FePS is a narrow-gap material whose band gap is approximately 0.25 eV. YbFe₂Al₁₀ is a metal ($E_g$ = 0 eV). Consider iron ditelluride (FeTe₂), which has a band gap of approximately 0.92 eV. The band gap is 4.32 eV in K₂Pb₃C₃O₉F₂, against 3.6 eV in bismuth oxyfluoride (BiOF). The accepted value for the band gap of titanium oxyfluoride is about 2.97 eV.